Sr2CoClO3 (P4/nmm, powder): Néel temperature: onset of three-dimensional collinear antiferromagnetic order, k = (1/2, 1/2, 0), with neighbouring Co spins antiparallel within each CoO2 plane | lab-measured | value 330 K
U(CoGe)2 (I4/mmm): Curie temperature of UCo2Ge2 with 75% of the Co replaced by Cu; ferromagnetic order of uranium moments along c, whereas Cu-free UCo2Ge2 is antiferromagnetic below 175 K | lab-measured | value 102 K
Fe (Fm-3m): Curie temperature (ferromagnetic order) of chemically disordered fcc Fe with 28 at.% of the Fe replaced by Pt | lab-measured | value 370 K
TlI (Cmcm, nanostructure): Temperature at which 8.4 nm TlI nanocrystals begin to transform from the orthorhombic (Cmcm) structure to the cubic CsCl type on heating at ambient pressure; the two phases coexist up to 493 K | lab-measured | value 443 K
TaSe2 (P63/mmc): Approximate ordering temperature of the incommensurate charge-density wave in 2H-TaSe2 under 15 GPa of hydrostatic pressure (down from 122 K at ambient pressure) | lab-measured | value 80 K
BaTiO3 (P4mm, polycrystal): Ferroelectric Curie temperature (tetragonal to cubic transition) with 22% of Ba replaced by Ca | lab-measured | value 397 K
Ba3Cr2O8 (R-3m): Cooperative Jahn-Teller (orbital ordering, R-3m to C2/c) transition temperature of unsubstituted Ba3Cr2O8, the x = 0 reference of the Ba3-xSrxCr2O8 series; the transition vanishes at intermediate Sr contents and reaches 285 K in Sr3Cr2O8 | lab-measured | value 70 K
PbF2 (Fm-3m): Temperature at which orthorhombic Pnma α-PbF2, the form stable at ambient conditions, transforms to cubic fluorite β-PbF2 on heating at ambient pressure (±1 K); the reverse change is not seen on cooling | lab-measured | value 583 K
MnPS3 (C2/m): Néel temperature (antiferromagnetic order) of undoped MnPS3, the x = 0 reference of a Mn1-xMgxPS3 series | lab-measured | value 78 K
Cr2CoO4 (Fd-3m, film, 40 nm): Ferrimagnetic ordering temperature of a partly relaxed CoCr2O4 film under about 1.5% compressive biaxial strain in the (001) plane (in-plane a = 8.210 A against 8.333 A in bulk); about the same as unstrained bulk | lab-measured | value 96 K
EuO (Fm-3m, film, 1.5 nm, (001) face): Ferromagnetic Curie temperature of a capped, unstrained 1.5 nm epitaxial EuO(001) film on yttria-stabilized zirconia (bulk EuO: 69 K) | lab-measured | value 56 K
Ru (P63/mmc): Néel temperature of antiferromagnetic, probably incommensurate, order in disordered hcp Ru with 71 at.% of the Ru replaced by Fe (124 ± 10 K) | lab-measured | value 124 K
BaSr(RuO3)2 (P4/mmm, film, 16 nm): Ferromagnetic Curie temperature (±5 K) of a Sr0.5Ba0.5RuO3 film under in-plane biaxial compression, clamped to SrTiO3(001) (in-plane lattice 3.905 A, out-of-plane 4.025 A); the value itself, not a shift | lab-measured | value 100 K
Gd2O3 (C2/m): Temperature at which monoclinic B-type Gd2O3 (C2/m) turns into hexagonal A-type (P-3m1) at ambient pressure, the hexagonal phase being the stable one above it | lab-measured | value 2403 K
Sr2MnGe2S6O (P-421m, powder): Exchange constant J/kB between nearest Mn spins (S = 5/2, four neighbours) within one square Mn plane, fitted to the measured susceptibility; pair energy -2J Si·Sj, so negative is antiferromagnetic | lab-measured | value -1.03 K
AlNi3 (Pm-3m, polycrystal): Ferromagnetic Curie temperature of Ni3Al with 40% of the Al replaced by Mn (41.5 K without Mn) | lab-measured | value 407 K
SnPt3 (Pm-3m, (111) face): Temperature of the surface order-disorder transition of clean Pt3Sn(111), whose ordered state is the (2x2) bulk termination; it is accompanied by Sn segregation, on a thick crystal | lab-measured | value 1340 K
K2SnCl6 (Fm-3m, powder): Temperature below which K2SnCl6 takes the monoclinic P21/n (P21/c) structure with rotated and tilted SnCl6 octahedra, reached on cooling from Fm-3m through P4/mnc and an intermediate C2/c phase | lab-measured | value 255 K
Ti2CuS4 (Fd-3m): Spin-glass freezing temperature of spinel CuCr0.8Ti1.2S4 (40% of the Ti in CuTi2S4 replaced by Cr) | lab-measured | value 5.8 K
LaCrO3 (Pnma, powder): Néel temperature (approximate) of LaCrO3, from the paramagnet to antiferromagnetic order of the Cr spins with weak ferromagnetism from canting | lab-measured | value 290 K